{"formula": "Li3PO4 (Pnma)", "source": "experimental", "unit cell": "a = 10.47 Å, b = 6.11 Å, c = 4.92 Å, 9.9 Å³ per atom"}
{"formula": "CH4O2N4 (Fdd2)", "source": "experimental", "unit cell": "a = 17.62 Å, b = 24.85 Å, c = 3.59 Å, 8.9 Å³ per atom"}
{"formula": "GeW2C10Br2O10 (P21/c)", "source": "experimental", "unit cell": "18.8 Å³ per atom"}
{"formula": "Yb3ScAl12 (Pm-3m)", "source": "experimental", "unit cell": "a = 4.17 Å"}
{"formula": "Pr3Sn13Rh4 (Pm-3n)", "source": "experimental", "unit cell": "a = 9.7 Å, 22.8 Å³ per atom"}
{"formula": "MnAgI4O12 (P-1, 293 K)", "source": "experimental", "unit cell": "14.9 Å³ per atom"}
{"formula": "CsPbI3 (Pnma, 293 K)", "source": "experimental", "unit cell": "a = 10.43 Å, b = 4.79 Å, c = 17.76 Å, 44.4 Å³ per atom"}
{"formula": "FeH12PtCl6O6 (R-3, 293 K)", "source": "experimental", "unit cell": "a = 10.48 Å, c = 10.9 Å, 13.3 Å³ per atom"}
{"formula": "Pr3Sn (Pm-3m)", "source": "experimental", "unit cell": "a = 4.99 Å, 31.1 Å³ per atom"}
{"formula": "BaEuTi2O6 (Pm-3m, 93% dense, 295 K)", "source": "experimental", "unit cell": "a = 3.95 Å"}
{"formula": "Na3MgC2ClO6 (Fd-3m)", "source": "experimental", "unit cell": "a = 14.05 Å, 13.3 Å³ per atom"}
{"formula": "H10PtC5N2Cl2O2 (P-1, 120 K)", "source": "experimental", "unit cell": "11.1 Å³ per atom"}
{"formula": "C8H7BrO2Ru (P-1, 150 K)", "source": "experimental", "unit cell": "a = 6.11 Å, b = 6.85 Å, c = 11.66 Å"}
{"formula": "KSrCO3F (P-6m2)", "source": "experimental", "unit cell": "a = 5.26 Å, c = 4.7 Å"}
{"formula": "Cs2TiF6 (P-3m1, 295 K)", "source": "experimental", "unit cell": "a = 6.21 Å, c = 5 Å, 18.6 Å³ per atom"}
{"formula": "Na4IrO4 (I4/m, powder, tetragonal, 300 K)", "source": "experimental", "unit cell": "a = 7.18 Å, c = 4.72 Å"}
{"formula": "BaAlCuP2 (I4/mmm, 100 K)", "source": "experimental", "unit cell": "a = 3.94 Å, c = 13.11 Å"}
{"formula": "NdAgGa (Imma)", "source": "experimental", "unit cell": "a = 4.62 Å, b = 7.32 Å, c = 7.88 Å"}
{"formula": "Hf (P63/mmc)", "source": "experimental", "unit cell": "a = 3.19 Å"}
{"formula": "Fe3BO5 (Pbam)", "source": "experimental", "unit cell": "a = 9.46 Å, b = 12.3 Å, c = 3.07 Å, 9.9 Å³ per atom"}
{"formula": "C9H10Cl3NSi (P-1, 273 K)", "source": "experimental", "unit cell": "13.0 Å³ per atom"}
{"formula": "DyGa3 (Pm-3m)", "source": "experimental", "unit cell": "a = 4.27 Å, 19.5 Å³ per atom"}
{"formula": "Al6.72Cu2.13Ni5.14 (Pm-3m)", "source": "experimental", "unit cell": "a = 2.9 Å"}
{"formula": "AgC4OF9 (P-1)", "source": "experimental", "unit cell": "12.5 Å³ per atom"}
{"formula": "NaZn4H18SClO16 (P-3)", "source": "experimental", "unit cell": "a = 8.36 Å, c = 13.03 Å, 9.6 Å³ per atom"}
{"formula": "C5H6O5N2 (P-1, 298 K)", "source": "experimental", "unit cell": "9.5 Å³ per atom"}
{"formula": "Cs2UCrI2O12 (P21/c, 193 K)", "source": "experimental", "unit cell": "18.5 Å³ per atom"}
{"formula": "Ti0.9Ta0.1S2 (P-3m1)", "source": "experimental", "unit cell": "c = 5.73 Å"}
{"formula": "Eu0.97Ba0.03Cd2As2 (P-3m1, trigonal, CaAl2Si2-type, 300 K)", "source": "experimental", "unit cell": "a = 4.44 Å, c = 7.36 Å"}
{"formula": "Na5SnP3 (P21/c)", "source": "experimental", "unit cell": "23.0 Å³ per atom"}
{"formula": "Zr (P63/mmc)", "source": "experimental", "unit cell": "c = 5.16 Å"}
{"formula": "Cs2SnBr1.75Cl4.25 (Fm-3m)", "source": "experimental", "unit cell": "a = 10.54 Å"}